Ni3B is a metallic conductor, and has no bandgap. It takes around 3.3 eV to lift an electron across the bandgap of BPS4. Cs3BAs2 has a wider bandgap (1.8 eV) than YbB6 (0.3 eV). HoB6 is a metal, with no bandgap. Fe2B2O5 exhibits a bandgap of approximately 3.6 eV. DyNi2B2C is a metal ($E_g$ = 0 eV). UB12 is metallic, so its bandgap is 0 eV. For KZn2BO3Br2, $E_g$ = 5.93 eV. CaB6 has a bandgap of about 1.0 eV.